{"formula": "C5H3F2NO (P-1, 294 K)", "source": "experimental", "unit cell": "10.8 Å³ per atom"}
{"formula": "Fe2.98Nd0.02O4 (Fd-3m, doped, cubic spinel, 300 K)", "source": "experimental", "unit cell": "a = 8.41 Å"}
{"formula": "EuB2O4 (Pbcn, powder)", "source": "experimental", "unit cell": "c = 6.59 Å"}
{"formula": "Cu2CoSiS4 (I-42m, powder)", "source": "experimental", "unit cell": "a = 5.26 Å, c = 10.32 Å"}
{"formula": "PrFeO3 (Pnma, powder)", "source": "experimental", "unit cell": "a = 5.57 Å, b = 7.79 Å, c = 5.48 Å"}
{"formula": "LiPS3 (C2/m, powder)", "source": "experimental", "unit cell": "a = 11.12 Å, b = 7.01 Å, c = 6.53 Å"}
{"formula": "Bi4Te3Se3I0.011 (R-3m)", "source": "experimental", "unit cell": "a = 4.26 Å, c = 29.75 Å"}
{"formula": "Sc0.85V0.15N0.81O0.16 (Fm-3m, in the basal plane)", "source": "experimental", "unit cell": "a = 4.45 Å"}
{"formula": "CeRhPb (P-62m)", "source": "experimental", "unit cell": "a = 7.67 Å, c = 4.03 Å"}
{"formula": "KFeCuP2O8 (P21/c, 293 K)", "source": "experimental", "unit cell": "12.4 Å³ per atom"}
{"formula": "Ca2Mn3O8 (C2/m, powder, 300 K)", "source": "experimental", "unit cell": "a = 11.02 Å, b = 5.85 Å, c = 4.94 Å"}
{"formula": "SrFe0.75Zr0.25O3 (Pm-3m)", "source": "experimental", "unit cell": "a = 3.96 Å"}
{"formula": "LaSb2 (Cmce, powder, 300 K)", "source": "experimental", "unit cell": "a = 6.32 Å, b = 6.17 Å, c = 18.57 Å"}
{"formula": "Sb2S3 (Pnma)", "source": "experimental", "unit cell": "a = 11.31 Å, b = 3.84 Å, c = 11.23 Å, 24.4 Å³ per atom"}
{"formula": "Ti3O5 (Cmcm)", "source": "experimental", "unit cell": "a = 3.75 Å, b = 9.46 Å, c = 9.71 Å, 10.8 Å³ per atom"}
{"formula": "TeH6C2I2 (C2/c, 120 K)", "source": "experimental", "unit cell": "18.2 Å³ per atom"}
{"formula": "C3H7O2N (P212121, 296 K)", "source": "experimental", "unit cell": "a = 5.78 Å, b = 6.03 Å, c = 12.32 Å, 8.3 Å³ per atom"}
{"formula": "SnS (Pnma, film)", "source": "experimental", "unit cell": "a = 11.2 Å, b = 4.03 Å, c = 4.26 Å"}
{"formula": "InSb (F-43m)", "source": "experimental", "unit cell": "a = 6.47 Å, 33.9 Å³ per atom"}
{"formula": "Cs3B3Se10 (P-1)", "source": "experimental", "unit cell": "28.7 Å³ per atom"}
{"formula": "Na3AlF6 (P21/c, 295 K)", "source": "experimental", "unit cell": "11.8 Å³ per atom"}
{"formula": "V3Sb (Pm-3n)", "source": "experimental", "unit cell": "a = 4.9 Å, 14.7 Å³ per atom"}
{"formula": "Ga2S3 (Cc, powder)", "source": "experimental", "unit cell": "a = 11.12 Å, b = 6.41 Å, c = 7.01 Å"}
{"formula": "EuH7C6N2O8 (P21/c, 293 K)", "source": "experimental", "unit cell": "10.5 Å³ per atom"}
{"formula": "SrMgIn3 (I-4m2)", "source": "experimental", "unit cell": "a = 4.69 Å, c = 12.63 Å"}
{"formula": "AmSi2 (I41/amd)", "source": "experimental", "unit cell": "a = 4.01 Å, c = 13.73 Å"}
{"formula": "Sr3CaRu2O9 (P21/c, powder, 300 K)", "source": "experimental", "unit cell": "a = 17.14 Å, b = 5.68 Å, c = 9.85 Å"}
{"formula": "RbZnH2Se2ClO6 (P2/c, 293 K)", "source": "experimental", "unit cell": "15.9 Å³ per atom"}
{"formula": "AgC5O5N4H4Cl (Cc, 293 K)", "source": "experimental", "unit cell": "11.9 Å³ per atom"}
{"formula": "TbZn (Pm-3m)", "source": "experimental", "unit cell": "a = 3.57 Å, 22.7 Å³ per atom"}
{"formula": "ScMn4Al8 (I4/mmm)", "source": "experimental", "unit cell": "a = 8.77 Å, c = 5.06 Å, 15.0 Å³ per atom"}
{"formula": "H3CO3 (P21/c, 295 K)", "source": "experimental", "unit cell": "9.1 Å³ per atom"}